Table 4. Gap of some solids
Material	$E_g$ (eV)
LiZnN	1.98
LiBO2	7.56
LiAsSe2	1.06
LiBaF3	9.8
Li4MgGe2S7	4.12
Li0.6Ag0.4GaS2	3.4